Table 4. Band-gap energy of some solids
Material	Eg (eV)
Zr2Ir	0
GeHfIr	0
iridium disulfide (IrS2)	0.9
yttrium iridate	0.4
Ta3Ir	0
Ir3Si5	1.2
UIrGe	0
IrSi3Th	0
Ir3Th7	0
iridium diarsenide	1.0